Measured properties

[experimental] Li2Se (Fm-3m): unit cell = a = 6.005 Å, 18.05 Å³ per atom
[experimental] RbAg3Te2 (C2/m): unit cell = a = 17.546 Å, b = 4.617 Å, c = 9.165 Å